EuCuBi has a gap of 0 eV. It is a metal. The accepted value for the gap of Bi0.6Sb1.4Te3 is 0.18 eV. What is the gap of CoBi? It has none, as it is a metal. Cs3Bi2I6Br3 possesses a gap of about 2.05 eV.